For Na₂CuSbS₃, E_g = 1.8 eV. Another example is NaV₂O₅, with a band gap of approximately 0.9 eV. NaBa₄Ge₃S₁₀Cl possesses a band gap of about 3.49 eV. Consider Cs₂NaVCl₆, which has a band gap of 2.64 eV. NaRhO₂'s band gap is 1.8 eV. The valence and conduction bands of sodium tetratungstate (Na₂W₄O₁₃) are separated by 3.1 eV.